Tl2Hg3Te4's band gap is 0.9 eV.

The band gap is 3.6 eV in mercury(II) bromide (HgBr2), against 1.05 eV in Cd4HgTe5.

For C4H19Cs19Hg7N4Se19, the band gap is 2.1 eV.